SiH0.8O0.1Cl0.1's band gap is 2.53 eV.

Nickel aluminate (NiAl2O4)'s band gap is 3.34 eV.

How wide is the band gap in Sr0.97La0.03TiO3? It's about 3.12 eV.

The conduction band of Ag2BiO3 lies 1.25 eV above its valence band.

It takes 2.75 eV to lift an electron across the band gap of Bi2Ga4O9.

With a band gap of 4.6 eV, lithium cobalt phosphate (LiCoPO4) is a wide-gap material.

The conduction band of La3Ir3O11 lies 0.06 eV above its valence band.

For Mg(SbO3)2, the band gap is about 4.05 eV.

The band gap of Zr4Pd2O is 0 eV, as it is metallic.

Ca2GeGa2S6O is a wide-gap material. Its band gap is around 3.15 eV.